Values from experiment

## C9H7N3OS (P-1, 298 K)
Experimental results
unit cell: a = 6.677 Å, b = 8.191 Å, c = 9.319 Å

## K2Fe2B2O7 (P321, 93 K)
Experimental results
unit cell: a = 8.748 Å, c = 8.512 Å, 14.46 Å³ per atom